Laboratory data

In the laboratory, Li2TiO3 (C2/c) shows a unit cell of 8.86 Å³ per atom.
In the laboratory, RbCuZrS3 (Cmcm, 293 K) shows a unit cell of b = 14.621 Å.
In the laboratory, GdBO3 (C2/c, 293 K) shows a unit cell of 11.34 Å³ per atom.
In the laboratory, GeH6C5NCl3 (P21/c, 143 K) shows a unit cell of 14.31 Å³ per atom.